Eg(NaAsSe2) = 1.87 eV. The accepted value for the gap of Na3BiO4 is around 2.61 eV.